Sr2Si5N8
Energy gap: 4.68 eV

Sr2PbO4
Energy gap: 1.75 eV

Sr2Ta2O7
Energy gap: 4.6 eV

Pr0.5Sr0.5MnO3
Energy gap: 0.3 eV

Sr2SnS3F2
Energy gap: 3.06 eV

SrP2
Energy gap: 1.3 eV

SrMg3SiN4
Energy gap: 3.9 eV

Ba0.42Sr0.58Si2
Energy gap: 1.17 eV

SrBi2Ta2O9
Energy gap: 4.0 eV

Sr0.95La0.05TiO3
Energy gap: 3.02 eV